Some typical values of the bandgap are 2.2 eV for CF0.5 and 4.08 eV for SnI2(O3F)2.